Ba₃In₂Cu₂Se₂O₅ (E_g = 1.32 eV) is a semiconductor.

Another example is LiMgVO₄, with a band gap of 3.43 eV.